The valence and conduction bands of LiMn₂O₄ are separated by 1.2 eV. Li0.02Mg0.99Zr0.99N2 is characterized by a band gap of 2.0 eV. Li₄SnS₄ is characterized by a band gap of around 3.54 eV. For LiMgP, the band gap is approximately 2.43 eV. Li₂GeO₃ has a wider band gap (6.0 eV) than LiLu(MoO₄)₂ (3.58 eV). The valence and conduction bands of LiGaSe₂ are separated by around 3.57 eV. How wide is the band gap in LiBa₂GaS₄? It's 3.54 eV. The conduction band of Li₂NiSn₃S₈ lies 1.35 eV above its valence band. Li₂CdSnS₄ (E_g = 3.26 eV) is a wide-gap material.